HfS0.51Se1.49
Band gap: 1.35 eV

trihafnium tetranitride
Band gap: 1.8 eV